Table 8. Band gap of some solids
Material	E_g (eV)
tetraboron carbide (B4C)	2.09
Na2FeH4C5(N2O)3	2.45
KC6	0
C14H10	3.9
EuC4O4	2.64
Al5C3N	2.2